Laboratory data

compound, source, unit cell
Y2AlSi2 (Immm), measured, "a = 4.05 Å, b = 5.748 Å, c = 8.663 Å, 20.17 Å³ per atom"
La3Rh4Ge4 (Immm), measured, "a = 4.175 Å, b = 4.241 Å, c = 25.234 Å"
HfRu (Pm-3m), measured, a = 3.225 Å
"C3H3O2N (Pc, 298 K)", measured, 9.41 Å³ per atom